Researchers measured Sr3Co2O6 (R-3c, powder) and found that its unit cell is a = 9.611 Å, c = 10.701 Å.
Researchers measured N2H14CuC6O6 (P21, 296 K) and found that its unit cell is 8.85 Å³ per atom.
When AgZn2InTe4 (F-43m) is measured, the unit cell is a = 6.25 Å.
Researchers measured SrCo2Al9 (P6/mmm) and found that its unit cell is a = 7.899 Å, c = 3.916 Å.
When MnSeO4 (Pnma) is measured, the unit cell is a = 9.219 Å, b = 7.027 Å, c = 4.96 Å, 13.39 Å³ per atom.
When BiSeClO3 (Pna21) is measured, the unit cell is a = 11.707 Å, b = 7.047 Å, c = 5.315 Å, 18.27 Å³ per atom.
When YRhIn5 (P4/mmm) is measured, the unit cell is a = 4.601 Å, c = 7.435 Å.
When Sr2SnS4 (Ama2) is measured, the unit cell is a = 9.977 Å, b = 10.311 Å, c = 7.243 Å, 26.61 Å³ per atom.